Measured properties

According to lab measurements, Ni2MnIn0.4Fe0.6 (Fm-3m, cubic L2_1, 300 K) has a unit cell of a = 6.02 Å.
In the laboratory, CaC2 (P-1) shows a unit cell of 16.32 Å³ per atom.
In the laboratory, Ba2GeSe4 (P21/m) shows a unit cell of a = 6.996 Å, b = 7.094 Å, c = 9.174 Å.
According to lab measurements, CsCuUS3 (Cmcm, 153 K) has a unit cell of c = 10.326 Å.
According to lab measurements, Rb2Sb8O13 (P21/m) has a unit cell of 19.23 Å³ per atom.
According to lab measurements, Sr2CoTeO6 (P21/c, powder, 295 K) has a unit cell of b = 5.61 Å.
According to lab measurements, Sr2HoSbO6 (P21/c, powder) has a unit cell of b = 5.84 Å.
According to lab measurements, NH4PbC5OI2 (P-1, 293 K) has a unit cell of 16.71 Å³ per atom.
In the laboratory, Nb0.85Ti0.15N (Fm-3m, 11 nm) shows a unit cell of a = 4.396 Å.
In the laboratory, DyCuTe2ClO6 (P21/c, 293 K) shows a unit cell of 16.48 Å³ per atom.
In the laboratory, SmPd2P2 (I4/mmm, powder) shows a unit cell of a = 4.1 Å, c = 9.87 Å.
According to lab measurements, Na5SnSb3 (P21/c) has a unit cell of 29.31 Å³ per atom.
According to lab measurements, Cr2CuO4 (I41/amd, powder, 199 K) has a unit cell of a = 6.033 Å, c = 7.758 Å.
According to lab measurements, V5O9 (P-1) has a unit cell of 10.09 Å³ per atom.
According to lab measurements, NaGdF4 (P-6) has a unit cell of a = 6.033 Å, c = 3.612 Å.
According to lab measurements, DyInAg2 (Fm-3m) has a unit cell of a = 6.87 Å, 20.27 Å³ per atom.